Ca3Ir4Sn13 is metallic, so its energy gap is 0 eV. The energy gap of Ir2Sc is 0 eV, as it is metallic. The conduction band of IrI3 lies around 1.49 eV above its valence band. What is the energy gap of V3Ir? It has none, as it is a metal.